Band gap
- Sr0.95Ti0.995Cu0.005O3: 3.3 eV
- EuCu3Fe4O12: 0.12 eV
- CsHfCuSe3: 1.2 eV
- CuCo2O4: 1.38 eV
- NaCu5S3: 0.49 eV
- Rb3Cu8S6: 0 eV
- CuCr2Se4: 0 eV
- Sr2ScO3CuSe: 2.95 eV
- CuGa0.95In0.05Se2: 1.65 eV
- CuIn0.88Ga0.12Se2: 1.02 eV